Measured properties

formula, source, melting point [K]
GdCl3 (P63/m), measured, 873
MnGaNi2 (Pm-3m), measured, 1382
Na2S (Fm-3m), measured, 1445
"Na2KSb (Fm-3m, polycrystal)", measured, 940
C6H4BrNO (P21/c), measured, 350
BiTeBr (P3m1), measured, 800
YSc (Im-3m), measured, 1638
"Li2W2O7 (P-1, powder)", measured, 1008
Sr(AlSi)2 (P-3m1), measured, 1293
"Pd3Bi2Se2 (C2/m, powder)", measured, 898
"Cs(Bi2Te3)2 (C2/m, powder)", measured, 818
Kr (Fm-3m), measured, 115.8
RbCN5O2 (Cc), measured, 419
Zr2Ni (I4/mcm), measured, 1383
Mg3(PO4)2 (P21/c), measured, 1630
ZrCr2 (P63/mmc), measured, 1946
C5H5NO (P41212), measured, 339
ThZn2 (P6/mmm), measured, 1378
C6H8O4 (P-1), measured, 374.7
Pr (Im-3m), measured, 1204
Ag (Fm-3m), measured, 1234
CdSe (P63mc), measured, 1531
CsReO4 (I41/amd), measured, 889
AuIn2 (Fm-3m), measured, 817